LaTmS₃ is a semiconductor. Its band gap is about 1.6 eV.

For Cs₂Hg₆S₇, the band gap is around 1.63 eV.